The accepted value for the band gap of Sr2ScO3F is about 5.38 eV. Bi7O5F11 has a 4.05 eV band gap.